Going from CuSnCrS₄ to RuS1.90, the energy gap rises from 0.9 eV to 1.25 eV.

Ba₂SnS₅ has a 2.38 eV energy gap.

The energy gap in Gd₂SO₂ amounts to approximately 4.6 eV.

NbS₃ (P21/m) is a narrow-gap material with an energy gap of 0.38 eV.

La₂CuSbS₅ is a semiconductor with an energy gap of 2.06 eV.

BaCuSF has an energy gap of 3.2 eV.

LaFS0.81Se0.19's energy gap is 2.53 eV.

CsSbS₆ has a 2.25 eV energy gap.

ZnGa₆Pb₅S₁₅ is characterized by an energy gap of 2.32 eV.